Table 9. Band gap of some solids
Material	Eg (eV)
CsSnCl2.7Br0.3	2.71
Cu₄SnS₄	0.92
Ge0.914Sn0.086	0.59
Sn₃PO₄F₃	4.31